DyNiSb (Eg = 0.13 eV) is a narrow-gap material.

The conduction band of IrAsSb lies approximately 0.4 eV above its valence band.

It takes 0.3 eV to lift an electron across the forbidden gap of RuSb₂.

SbO₂ has a forbidden gap of 3.26 eV.

Cs3Bi1.6Sb0.4Br9 exhibits a forbidden gap of around 2.52 eV.

MgAgSb has a 0.16 eV forbidden gap.

For Ce₃Sb₄Au₃, the forbidden gap is 0.07 eV.

Bi₃SbO₇ has a forbidden gap of 2.71 eV.

Cs₂AgSbBr₆ is a semiconductor whose forbidden gap is 1.64 eV.

Pb₉Sb₂₂S₄₂ is known to have a forbidden gap of about 1.48 eV.